K₂SnAs₂S₆ is a semiconductor. Its bandgap is 1.89 eV.

With a bandgap of 0.9 eV, CuSnCrS₄ is a semiconductor.

The bandgap in SnSe₂ amounts to approximately 1.0 eV.

SnS₂'s bandgap is about 2.2 eV.

Ni₃Sn has a bandgap of 0 eV. It is a metal.

CePt₂Sn₂ is a metal, with no bandgap.

TiSnO₃ is a semiconductor with a bandgap of around 1.82 eV.

The bandgap of Cs₂Sn₂S₆ (2.44 eV) is narrower than that of Ga₄SnS₇ (3.1 eV).

The conduction band of BiSnSbO₆ lies approximately 2.83 eV above its valence band.